The band gap is 3.4 eV for lead hafnate (PbHfO₃), 3.6 eV for K₂La₂Ti₃O₁₀, 1.9 eV for PbO (tetragonal), 3.9 eV for cadmium tellurite, 4.13 eV for mercury(II) sulfate, 0 eV for rhenium trioxide, 4.2 eV for cesium iodate (CsIO₃), 4.35 eV for Si₃(BiO₃)₄, 3.0 eV for Lu0.5Tb0.5VO4 and 3.03 eV for Bi₂ZnOB₂O₆.